formula & method & unit cell \\
\hline
Sn9GeTe10 (Fm-3m) & experiment & a = 6.273 Å \\
SrH2 (Pnma) & experiment & a = 6.364 Å, b = 3.875 Å, c = 7.343 Å, 15.09 Å³ per atom \\
Sn0.896In0.016Pd3.088 (Pm-3m) & experiment & a = 3.978 Å \\
C8H4FNO (P21/c, 100 K) & experiment & 10.04 Å³ per atom \\
LaN (Fm-3m) & experiment & a = 5.27 Å, 18.30 Å³ per atom \\
W2B (I4/mcm) & experiment & a = 5.564 Å, c = 4.74 Å \\
RbU2Se6 (Immm, 153 K) & experiment & a = 4.066 Å, b = 5.552 Å, c = 22.444 Å \\
Mo3Si (Pm-3n, polycrystal) & experiment & a = 4.893 Å \\
La3CoGaSe7 (P63, powder) & experiment & a = 10.51 Å, c = 6.371 Å \\
AlAgO2 (P63/mmc) & experiment & a = 2.896 Å, c = 12.219 Å \\
IrGe (Pnma, orthorhombic MnP-type, Pnma setting) & experiment & a = 5.605 Å, b = 3.484 Å, c = 6.296 Å \\
BaPtSn3 (I4mm) & experiment & a = 4.85 Å \\
Nb0.90Ni0.10B2 (P6/mmm) & experiment & a = 3.088 Å, c = 3.224 Å \\
Hf4TaC5 (Fm-3m) & experiment & a = 4.594 Å \\
C21H13Cl4N3 (C2/c, 90 K) & experiment & 11.53 Å³ per atom \\
Si0.9987Al0.0013O2 (C2/c) & experiment & a = 7.144 Å, b = 12.396 Å, c = 7.186 Å \\
CaTa4O11 (P6322) & experiment & a = 6.217 Å, c = 12.271 Å, 12.84 Å³ per atom \\
NaMnP2H10NO10 (Cc) & experiment & 9.02 Å³ per atom \\
Sr2NbFeO6 (I4/m) & experiment & a = 5.608 Å, c = 7.966 Å \\
Mn2.95Ga0.75Si0.25 (P63/mmc) & experiment & a = 5.35 Å, c = 4.313 Å \\
VPbO3 (P4mm, 90 K) & experiment & a = 3.803 Å, c = 4.65 Å, 13.45 Å³ per atom \\
SrCu9Ge4 (I4/mcm) & experiment & a = 8.273 Å, c = 11.909 Å, 14.55 Å³ per atom \\
DyBi2BrO4 (P4/mmm) & experiment & a = 3.875 Å, c = 9.15 Å, 17.17 Å³ per atom \\
BaCu2GeSe4 (P3121, 296 K) & experiment & a = 6.501 Å \\
C14H8N2Se3 (Pca21, 296 K) & experiment & a = 16.166 Å, b = 12.751 Å, c = 6.638 Å, 12.67 Å³ per atom \\
UPS (P4/nmm) & experiment & a = 3.813 Å, c = 7.981 Å, 19.34 Å³ per atom \\
ZrNbP (Pnma, powder) & experiment & a = 6.89 Å, b = 3.573 Å, c = 8.358 Å \\
Gd5AgS8 (I-43d) & experiment & a = 8.382 Å \\
SbIF10 (Ibca, 233 K) & experiment & a = 8.27 Å, b = 8.312 Å, c = 20.607 Å, 14.76 Å³ per atom \\
YbB12 (Fm-3m, 120 K) & experiment & a = 7.46 Å, 7.98 Å³ per atom \\
La2Fe2I (P63/mmc, 293 K) & experiment & a = 4.101 Å, c = 17.983 Å, 26.19 Å³ per atom \\
GaAs (F-43m, cubic zinc blende) & experiment & a = 5.653 Å \\